formula	unit cell (measured)
KCdF3 (Pnma)	a = 6.103 Å, b = 8.66 Å, c = 6.103 Å, 16.13 Å³ per atom
Li2La2Si3 (Cmcm)	a = 4.5 Å, b = 18.803 Å, c = 6.896 Å
C29H21N3O (P-1, 150 K)	9.72 Å³ per atom
C6H7O2N4Cl (C2/c, 120 K)	10.18 Å³ per atom